Reported measurements

Cr2WO6 (P42/mnm, powder): Heisenberg exchange constant J between nearest Cr spins (S = 3/2) of neighbouring bilayers, the pair about 3.0 Å apart along c, fitted to the measured susceptibility; negative means antiferromagnetic | measured | value -3.8 meV
Bi2S3 (Pnma, film, 8 nm): Narrowing of the direct optical band gap of a Bi2S3 sheet as its thickness increases from about 2.5 nm (gap 2.3 eV) to about 8 nm; approximate, positive means the thicker sheet has the smaller gap | measured | value 100 meV
SiC (P63mc, 4-layer polytype): Donor activation energy (depth below the conduction band edge) in sulfur-implanted n-type 4H-SiC; the deeper of two levels in a fit that assumes one each for the hexagonal and cubic sites | measured | value 410 meV